The gap is 7.2 eV for YOF, 12.2 eV for MgF2, 5.0 eV for NaSb3F10, 12.0 eV for CaF2, 8.43 eV for KBe2BO3F2, 4.43 eV for BiB2O4F, 4.32 eV for K2Pb3C3O9F2, 2.2 eV for LaSeF (P4/nmm), 6.36 eV for KSrCO3F and 2.53 eV for LaS0.813Se0.187F.